Experimental results

As measured, SnO (P4/nmm, polycrystal, elastic) is found to have a Debye temperature of 335 K.
As measured, Os (P63/mmc) is found to have a Debye temperature of 467 K.
FeSb2S4 (Pnma, ceramic, orthorhombic berthierite, calorimetric) was studied experimentally, and its Debye temperature equals 247 K.
As measured, SiC (F-43m, 3-layer polytype, calorimetric) is found to have a Debye temperature of 1110 K.
Sr2CuO3 (Immm, calorimetric) was studied experimentally, and its Debye temperature equals 441 K.
As measured, NbNi2Al (Fm-3m, calorimetric) is found to have a Debye temperature of 280 K.
SnO2 (P42/mnm, elastic) was studied experimentally, and its Debye temperature equals 555 K.
As measured, Sr3NiRhO6 (R-3c, polycrystal, calorimetric) is found to have a Debye temperature of 290 K.
CuInSe2 (I-42d, calorimetric) was studied experimentally, and its Debye temperature equals 222 K.
As measured, In2Bi (P63/mmc, calorimetric) is found to have a Debye temperature of 92 K.
As measured, TeO2 (P43212, elastic, 303 K) is found to have a Debye temperature of 231.9 K.
As measured, Ni (Fm-3m, elastic) is found to have a Debye temperature of 472 K.
As measured, ThRhIn5 (P4/mmm, tetragonal HoCoGa5-type, calorimetric) is found to have a Debye temperature of 179 K.
As measured, ZnS (F-43m, elastic) is found to have a Debye temperature of 346 K.
As measured, Mn2SnRh (I-4m2, polycrystal, calorimetric) is found to have a Debye temperature of 279.1 K.
As measured, LaNi2B2C (I4/mmm, calorimetric) is found to have a Debye temperature of 495 K.
As measured, SrTiO3 (I4/mcm, calorimetric) is found to have a Debye temperature of 495 K.
Se (P3221, in the low-temperature limit) was studied experimentally, and its Debye temperature equals 152 K.
As measured, LuCuMg2 (Pmma, polycrystal, calorimetric) is found to have a Debye temperature of 209 K.
Nb2Se3 (P21/m, monoclinic, Mo2S3 type, calorimetric) was studied experimentally, and its Debye temperature equals 223 K.
As measured, LaNiPO (P4/nmm, polycrystal, calorimetric) is found to have a Debye temperature of 300 K.
As measured, HfPd2Al (Fm-3m, cubic Heusler, calorimetric) is found to have a Debye temperature of 177 K.
As measured, NbSi2 (P6222, elastic) is found to have a Debye temperature of 688 K.
Zr4Pd2O (Fd-3m, ceramic, cubic eta-carbide type, calorimetric) was studied experimentally, and its Debye temperature equals 194 K.